Some typical values of the bandgap are 2.79 eV for CsPbBr0.6Cl2.4, 2.2 eV for Cs2TeBr6, 1.48 eV for CrBr3, 2.1 eV for Hg3AsSe4Br, 3.53 eV for Cs2AgBr2I and 2.78 eV for Cs3Bi2Br4.48Cl4.52.